Table 9. Energy gap of some solids
Material	Eg (eV)
H₄Pb₃C₄Br₄O₄	3.71
C₂H₈CdI₂N₄S₂	3.83
Cu₆Ge₆O₂₄H₁₂	3.76
Ta0.5Hf0.5N0.5O1.5	2.27